| Crystal | Band gap (eV) |
|---|---|
| CsCuTeS₃ | 2.15 |
| Cu(NCS)₂ | 1.3 |